Bandgap
- Y₂I₂C₂: 0 eV
- Y₂Ni₇: 0 eV
- Pd₂YSn: 0 eV
- yttrium monosilicide: 0 eV
- Ba₂YGaTe₅: 1.08 eV
- MgY₂S₄: 2.38 eV
- Y4O4Se2.83: 1.28 eV
- yttrium niobate: 4.4 eV
- CsYSiS₄: 3.8 eV
- yttrium tetraboride: 0 eV